Some typical values of the bandgap are 0 eV for V₃Sn, 2.29 eV for Ni₃V₂O₈, 3.7 eV for Cs₂LiVO₄, 0 eV for RhV₃, 0 eV for V₃Si and 2.62 eV for Bi0.6Dy0.4VO4.